Cadmium selenogallate exhibits a band gap of approximately 2.43 eV.

Another example is Cs4HgSe4HO0.5, with a band gap of 1.7 eV.